Task: give the experimental result for CaCu2O3 (Pmmn, by neutron diffraction, on a single crystal).
Answer: Néel temperature 25.7 K

Q: What Néel temperature has been measured for Ba2MnTeO6 (Fm-3m)?
A: 20 K.

Task: give the experimental result for LaMnSi (P4/nmm, from the electrical resistance, on a single crystal).
Answer: Néel temperature 295 K

Q: What Néel temperature has been measured for Ca2CoTeO6 (P21/c, on a powder)?
A: 10 K.

Task: give the experimental result for ScMn6Ge6 (P6/mmm, by magnetic measurements).
Answer: Néel temperature 516 K

Task: give the experimental result for LuMnO3 (Pnma, by neutron diffraction).
Answer: Néel temperature 39 K

Q: What Néel temperature has been measured for AgCrS2 (R3m, by neutron diffraction and magnetic susceptibility, on a polycrystal)?
A: 41.6 K.

Q: What Néel temperature has been measured for AlPdPr (P-62m, by magnetic measurements and neutron diffraction)?
A: 4.2 K.

Task: give the experimental result for CeScSi (I4/mmm, roughly, on a polycrystal).
Answer: Néel temperature 26 K

Q: What Néel temperature has been measured for FeO (Fm-3m, in iron-deficient Fe₀.₉₃O, by magnetic susceptibility, on a single crystal)?
A: 195 K.

Task: give the experimental result for UPtGa5 (P4/mmm).
Answer: Néel temperature 26 K

Task: give the experimental result for RbFeSe2 (C2/c, by Mössbauer spectroscopy, on needle-shaped crystals).
Answer: Néel temperature 248 K

Q: What Néel temperature has been measured for La3Ni2O7 (Cmcm, roughly, the onset of a spin-density wave, by nuclear magnetic resonance, on a single crystal)?
A: 150 K.

Q: What Néel temperature has been measured for BaFe2S3 (Cmcm, one of several that range from 105 to 124 K, by magnetic susceptibility, on a single crystal)?
A: 119 K.

Task: give the experimental result for HoSb (Fm-3m, roughly, by magnetisation, on a single crystal).
Answer: Néel temperature 5.7 K

Q: What Néel temperature has been measured for ZnCr2S4 (Fd-3m, into a helical order, by magnetic susceptibility, on a polycrystal)?
A: 15 K.

Q: What Néel temperature has been measured for TbOs2Si2 (I4/mmm, of the Tb moments, by neutron diffraction, for Tb)?
A: 45 K.

Task: give the experimental result for MnPt (P4/mmm).
Answer: Néel temperature 975 K

Task: give the experimental result for Bi3Eu4 (I-43d, by magnetic susceptibility).
Answer: Néel temperature 18 K

Q: What Néel temperature has been measured for CsCrF4 (P-62m, by neutron diffraction)?
A: 3.5 K.

Q: What Néel temperature has been measured for Cu2FeSnSe4 (I-42m, roughly, by magnetic susceptibility)?
A: 19 K.

Task: give the experimental result for CrAsRh (P-62m, of the Cr moments, by resistivity, heat capacity and magnetisation, on a single crystal, for Cr).
Answer: Néel temperature 150 K

Q: What Néel temperature has been measured for BaMn2Sb2 (I4/mmm, by magnetic susceptibility, on a single crystal)?
A: 450 K.

Q: What Néel temperature has been measured for ErCo2Si2 (I4/mmm, of the Er moments, for Er)?
A: 6 K.